Values from experiment

When Ca(Al2Cu)4 (I4/mmm) is measured, the Vickers hardness is 4.95 GPa. Researchers measured Ti8Mo (Im-3m) and found that its Vickers hardness is 4.01 GPa. When Fe2Cu6SnS7.88Se0.12 (P-4m2, load 0.49 N) is measured, the Vickers hardness is 2.35 GPa. Researchers measured Ti3SiC2 (P63/mmc, polycrystal) and found that its Vickers hardness is 4 GPa. Researchers measured ScRh3B (Pm-3m) and found that its Vickers hardness is 9.6 GPa. When Fe (Im-3m) is measured, the Vickers hardness is 0.596 GPa. Researchers measured Cu3Sn (Cmcm, polycrystal) and found that its Vickers hardness is 3.36 GPa. Researchers measured PuNi5 (P6/mmm, polycrystal, load 0.245 N) and found that its Vickers hardness is 6.29 GPa. Researchers measured Nb (Im-3m, polycrystal, load 9.81 N, 77 K) and found that its Vickers hardness is 2.04 GPa. Researchers measured Rh (Fm-3m) and found that its Vickers hardness is 1.22 GPa. Researchers measured B1.1Rh (P63/mmc, load 0.49 N) and found that its Vickers hardness is 22.6 GPa. Researchers measured B (Pnnm, polycrystal, 98% dense, load 9.8 N) and found that its Vickers hardness is 30.96 GPa.